The band gap is 2.7 eV for Bi₂MoO₆, 5.0 eV for YbAlO₃, 3.6 eV for MnO, 5.3 eV for Ho₂O₃, 2.7 eV for SrGeO₃ (Pm-3m), 4.96 eV for Mg₃Pb₃TeP₂O₁₄, 3.8 eV for K₂SrTa₂O₇, 2.25 eV for CoTiO₃, 4.98 eV for (Al0.17Ga0.83)2O3 and 4.88 eV for KH₃(SeO₃)₂.